Another example is manganese disulphide (MnS2), with a band gap of approximately 2.0 eV. The band gap of plutonium monosulphide is 0.24 eV. How wide is the band gap in SrCuSF? It's approximately 3.1 eV. Cu2GeS1.8Se1.2 possesses a band gap of 1.43 eV. For CuBS2, the band gap is around 3.61 eV. Consider nickel disulphide (NiS2), which has a band gap of 0.27 eV.